## Ni (Fm-3m, nanostructure): Slope da/dx of the cubic lattice constant of Ni(1-x)V(x) nanoparticles with V atomic fraction x, for x up to 0.17, from a fitted 3.4964 A at x = 0 (positive means expansion)
Experimental results
value: 0.1898 A per unit V atomic fraction